Reported measurements

## UAlRh (P-62m, of the U moments, at 2 K, by magnetometry, on a single crystal, for U)
Experimental results
magnetic order: ferromagnetic

## Mn2As2O7 (C2/m, by neutron diffraction, on a powder, at low temperature)
Experimental results
magnetic order: antiferromagnetic

## UPb3 (Pm-3m, at low temperature)
Experimental results
magnetic order: antiferromagnetic

## Fe3O7Yb2 (P63/mmc, of the Fe moments, by magnetisation measurements, for Fe)
Experimental results
magnetic order: ferrimagnetic

## HoIn3 (Pm-3m, by neutron diffraction, on a powder)
Experimental results
magnetic order: antiferromagnetic

## EuZnAsF (P4/nmm, powder, ZrCuSiAs-type (1111) tetragonal, 1.5 K)
Experimental results
magnetic order: antiferromagnetic

## NdCuSn (P63mc, with k = (0, 3/8, 0), by neutron diffraction, on a powder, at low temperature)
Experimental results
magnetic order: antiferromagnetic

## ErAgGe (P-62m, with k = (1/2, 1/2, 0), by neutron diffraction, on a polycrystal, at low temperature)
Experimental results
magnetic order: antiferromagnetic

## GePrSc (I4/mmm, by neutron diffraction, at low temperature)
Experimental results
magnetic order: ferrimagnetic

## CuCr2S4 (Fd-3m, spinel)
Experimental results
magnetic order: ferromagnetic

## FeSnRu2 (Fm-3m, of the Fe moments, at 15 K, by neutron diffraction, on a polycrystal, for Fe)
Experimental results
magnetic order: ferromagnetic

## VNb3S6 (P6322, intercalated 2H-NbS2 with ordered root3 x root3 superlattice)
Experimental results
magnetic order: antiferromagnetic

## Dy0.5Y0.5MnO3 (P63cm, hexagonal manganite, 1.6 K)
Experimental results
magnetic order: ferrimagnetic

## BaCo2Ru4O11 (P63/mmc, powder, hexagonal R-type ferrite structure)
Experimental results
magnetic order: ferromagnetic

## Co2NbAl (Fm-3m, at 2 K, from magnetisation curves, on an annealed ingot)
Experimental results
magnetic order: ferromagnetic

## MnMoO4 (C2/m, at 5.5 K, by neutron diffraction, on a powder)
Experimental results
magnetic order: antiferromagnetic